Some typical values of the band gap are 1.1 eV for ScP, 5.38 eV for Sr2ScO3F, 0 eV for Sc, 0 eV for ScS, 4.9 eV for RbSc(SeO3)2, 1.2 eV for Gd1.05Sc0.95Se3, 0 eV for B2OsSc, 2.17 eV for CsGaSe3, 1.8 eV for MgSrSnSe4 and 1.39 eV for CdTl2SnSe4.